YOF's band gap is 7.2 eV.

YB2 is metallic, so its band gap is 0 eV.

For Y4GaSbS9, the band gap is around 2.06 eV.

CuY is a metallic conductor, and has no band gap.

YGe is metallic, so its band gap is 0 eV.

The band gap of La0.75Y0.25 is 0 eV, as it is metallic.